For CoSb₃, Eg = 0.23 eV.

The gap in Ba₂ScSbO₆ amounts to about 4.2 eV.

K₂SbF₂Cl₃ possesses a gap of 4.01 eV.

EuPd₂Sb₂ is a metallic conductor, and has no gap.

The gap is 0.23 eV in ScPdSb, against 0.18 eV in Bi0.6Sb1.4Te3.